Table 8. Band gap of some solids
Material	E_g (eV)
ScV0.6P0.4O4	3.2
HoFe0.5Cr0.5O3	1.94
C₈H₂₂N₂OBi₂I₈	1.91
Sr₃GeOS₄	4.1
Fe₂Mo₃O₈	1.0
vanadium(III) oxide chloride (VOCl)	2.0
AgSbO₃ (ilmenite)	2.4
Ho₄O₄Se₃	1.34
strontium tantalum oxynitride (SrTaO₂N)	2.1
PbVO₂(SeO₃)F	2.69